Values from experiment

When C5H12O4 (Fm-3m) is measured, the melting point is 531.2 K. When C14H4F6N4 (C2/c) is measured, the melting point is 452 K. When SiO2 (Fd-3m) is measured, the melting point is 1993 K. Researchers measured NdBr3 (Cmcm) and found that its melting point is 956 K. When Mg0.999Tm0.001MoO4 (C2/m) is measured, the melting point is 1595 K. Researchers measured Pd3Bi2S2 (I213, powder) and found that its melting point is 949 K. Researchers measured Cr (Im-3m, by differential thermal analysis) and found that its melting point is 2134 K. Researchers measured C7H16 (P-1) and found that its melting point is 182.6 K. When Ce2O3 (Im-3m) is measured, the melting point is 2503 K. Researchers measured Ir (Fm-3m) and found that its melting point is 2716 K. Researchers measured XeF4 (P21/c) and found that its melting point is 390.2 K. Researchers measured PrBr3 (P63/m) and found that its melting point is 958 K. Researchers measured K3Sb (P63/mmc) and found that its melting point is 1085 K. Researchers measured PuSe (Fm-3m) and found that its melting point is 2348 K. Researchers measured C3H5N9 (P-1) and found that its melting point is 486 K. When C16H18N2O4 (C2/c) is measured, the melting point is 442 K. Researchers measured CdGa2Se4 (F-43m) and found that its melting point is 1238 K. When LaNi5 (P6/mmm) is measured, the melting point is 1623 K. Researchers measured KSb (P21/c) and found that its melting point is 878 K. Researchers measured Nd2SO2 (P-3m1) and found that its melting point is 2323 K. Researchers measured Cu2SnS3 (F-43m) and found that its melting point is 1129 K. When EuB4O7 (Pmn21) is measured, the melting point is 1258 K. When Nb5Ge3 (I4/mcm, polycrystal) is measured, the melting point is 2433 K. Researchers measured LiF (Fm-3m) and found that its melting point is 1121 K.